{"formula": "MnAsRh (P-62m, 178 K): Total ordered moment per Mn atom at 178 K in the canted state (c components of 1.2 muB parallel between adjacent (001) planes, in-plane components of 2.0 muB antiparallel)", "source": "experimental", "value [muB]": 2.33}
{"formula": "CeSi2Pt (Cmcm, 0.3 K): Averaged ordered Ce moment in the spin-density-wave state of CePtSi2 under 0.4 GPa of hydrostatic pressure (compression, not biaxial strain), near 0.3 K. It falls with pressure, from 0.45(5) muB at ambient pressure to 0.24(3) muB", "source": "experimental", "value [muB]": 0.24}
{"formula": "FePd3 (Pm-3m): Induced magnetic moment on one Pd atom, parallel to Fe, of L12-ordered (Pm-3m) FePd3, the unchanged phase; the chemically disordered fcc phase (A1, Fm-3m) has 0.345 muB in the same table", "source": "experimental", "value [muB]": 0.42}
{"formula": "Mn3Ge (P63/mmc, 10 K): Ordered moment per Mn atom in the coplanar anti-chiral 120° (inverse triangular, k = 0) antiferromagnetic state, at 10 K in zero field", "source": "experimental", "value [muB]": 2.2}